Na₂H₃C₃N₃O₄
Bandgap: 5.06 eV

Nb₃O₇F
Bandgap: 3.39 eV